Ba₄Ge₃S₉Cl₂ has a wider energy gap (2.91 eV) than Ba₃FeS₄Cl (1.65 eV).